{"formula": "AlAs (F-43m, film): Rise of the zone-centre TO phonon frequency of AlAs(1-x)Sb(x) for each 0.1 increase in As fraction (so it falls by this much for each 0.1 of As replaced by Sb); one-mode and nearly linear from AlSb to AlAs", "source": "experimental", "value [cm-1 per 0.1 of As fraction]": 4}